Values from experiment

## SiO2 (P3221): Isotropic shear modulus (Voigt-Reuss-Hill) of SiO2 in the alpha-cristobalite (P41212) structure at room temperature; the value itself, against 44.1 GPa for quartz (P3221)
Measured results
value: 39.1 GPa

## Cu(AsO2)2 (P42/mbc): Hydrostatic pressure (compression, not biaxial strain) at which CuAs2O4 transforms from P4_2/mbc to the lower-symmetry tetragonal P-42_1c structure, with more twisted CuO2 ribbon chains and a large drop in the ferromagnetic Curie temperature
Measured results
value: 9.2 GPa